Experimental results

As measured, NaBiO3 (R-3) is found to have a unit cell of a = 5.56 Å, c = 16.02 Å, 14.30 Å³ per atom. As measured, Li3PS4 (Pmn21, powder, 298 K) is found to have a unit cell of a = 7.756 Å, b = 6.563 Å, c = 6.136 Å. UAl3C3 (P63/mmc) was studied experimentally, and its unit cell equals a = 3.389 Å, c = 17.394 Å. As measured, Sc0.83Nb0.17Fe2 (P63/mmc, 300 K) is found to have a unit cell of a = 4.954 Å, c = 8.097 Å. As measured, CrCuS2 (R3m, 4 K) is found to have a unit cell of a = 3.473 Å, c = 18.616 Å, 16.20 Å³ per atom. As measured, CaH4C4O6 (C2221, 298 K) is found to have a unit cell of a = 7.642 Å, b = 9.966 Å, c = 7.239 Å, 9.19 Å³ per atom. As measured, Ti1.96V0.04O3 (R-3c) is found to have a unit cell of a = 5.142 Å, c = 13.686 Å. PbSeO3 (P21/m) was studied experimentally, and its unit cell equals 15.93 Å³ per atom. As measured, NiH12C4S2N2O6 (P21/c, 293 K) is found to have a unit cell of 9.00 Å³ per atom. Ba4Ti13O30 (Cmce) was studied experimentally, and its unit cell equals a = 17.062 Å, b = 9.862 Å, c = 14.051 Å, 12.58 Å³ per atom. As measured, NdOBr (P4/nmm, powder) is found to have a unit cell of a = 4.024 Å. K3B6BrO10 (R3m, 296 K) was studied experimentally, and its unit cell equals a = 10.125 Å, c = 8.869 Å, 13.12 Å³ per atom. MnSnRu2 (Fm-3m, powder) was studied experimentally, and its unit cell equals a = 6.217 Å. As measured, NiAs2 (Pbca) is found to have a unit cell of a = 5.77 Å, b = 5.838 Å, c = 11.419 Å, 16.03 Å³ per atom. C14H18CoN2O5 (P1, 296 K) was studied experimentally, and its unit cell equals 10.21 Å³ per atom. As measured, Gd3Pd6Sb5 (Pmmn) is found to have a unit cell of a = 4.397 Å, b = 13.293 Å. LaSi2Ru3 (P63/m) was studied experimentally, and its unit cell equals a = 5.676 Å, c = 7.12 Å, 16.55 Å³ per atom. C6H13S (P-1, 296 K) was studied experimentally, and its unit cell equals 8.85 Å³ per atom. As measured, Cu2HgSnS4 (I-42m, powder) is found to have a unit cell of a = 5.577 Å. CuI (P-3m1, nanostructure) was studied experimentally, and its unit cell equals a = 4.15 Å. As measured, VZn2N3 (P63mc) is found to have a unit cell of a = 3.243 Å, c = 5.191 Å. As measured, SmCrO3 (Pnma, powder) is found to have a unit cell of a = 5.488 Å, b = 7.626 Å, c = 5.354 Å. As measured, Pr2Te2O7 (Fd-3m) is found to have a unit cell of a = 10.672 Å, 13.81 Å³ per atom. As measured, MoH4CN2O4 (P2/c, 100 K) is found to have a unit cell of 10.04 Å³ per atom.